| Compound | E_g (eV) |
|---|---|
| Ag5SbS4 | 1.6 |
| Ag3SI (β) | 1.11 |
| CsAgCdS2 | 2.42 |
| Ag8SnSe6 | 0.82 |
| NbAgSe2O7 | 3.12 |
| Cs2Ag2SnS4 | 2.72 |
| UAgCu4 | 0 |
| Ag2CO3 | 2.5 |
| Ag8GeTe6 | 0.43 |
| AgTe | 0.73 |